Band gap
- Sr1.3Pb0.7GeSe4: 1.65 eV
- H4Pb3C4Br4O4: 3.71 eV
- potassium lead chloride: 4.79 eV
- Cu2PbSiS4: 1.69 eV